Sr1.31Pb0.69GeSe4
Band-gap energy: 1.65 eV

PbTe0.5Se0.35S0.15
Band-gap energy: 0.33 eV

PbO (tetragonal)
Band-gap energy: 1.9 eV

Pb9Sb8S21
Band-gap energy: 1.5 eV